Band gap
- Ga0.6In0.4As: 0.9 eV
- In3GaAs4: 0.57 eV
- Na2Cr3As3: 0 eV
- SrPtAs: 0 eV